| Compound | $E_g$ (eV) |
|---|---|
| InOOH | 3.7 |
| potassium perchlorate (KClO4) | 6.0 |
| Zn0.76Ga0.24N0.24O0.76 | 2.83 |
| Ti0.9532V0.0468O2 | 3.12 |
| AgScO2 | 3.8 |
| lead hexaferrite (PbFe12O19) | 2.3 |